| Compound | Band-gap energy (eV) |
|---|---|
| K₂Pb₃C₃O₉F₂ | 4.32 |
| Ca₂Pb | 0.46 |
| Pb0.8Sn0.2Te | 0.2 |
| LaPb₃ | 0 |